LuSi is metallic, so its gap is 0 eV. The gap of Cu2Lu is 0 eV, as it is metallic. For Lu, the gap is zero. AgLu(MoO4)2 ($E_g$ = 3.08 eV) is a wide-gap material. Lu0.5Er0.5VO4 exhibits a gap of 3.68 eV. Al2Lu has a gap of 0 eV. It is a metal. What is the gap of LuIn3? It has none, as it is a metal. LuC2 is a metallic conductor, and has no gap. The gap is 11.0 eV in LiLuF4, against 5.53 eV in Lu3Ga5O12.